When CaMg(SiO3)2 (C2/c, powder, 298.15 K) is measured, the formation enthalpy is -3202 kJ/mol. Researchers measured Li17Si4 (F-43m, powder, 298 K) and found that its formation enthalpy is -466.2 kJ/mol.